The energy gap is 3.51 eV in RbPb2Br5, against 1.76 eV in strontium plumbate.

What is the energy gap of AuPb2? It has none, as it is a metal.

Take the energy gap of CsPbCO3F to be 4.15 eV.

PbGa2S4's energy gap is 2.38 eV.

The valence and conduction bands of Cs2PbI2Cl2 are separated by approximately 3.04 eV.